Zr2SC is a metallic conductor, and has no band gap.

BaPS3 has a band gap of approximately 4.3 eV.

SrCdGeS4 is known to have a band gap of 2.6 eV.

Dithallium sulfide and CsDyZnS3 have band gaps of 1.2 and 3.84 eV, respectively.

CuBiSCl2 is a semiconductor whose band gap is 1.44 eV.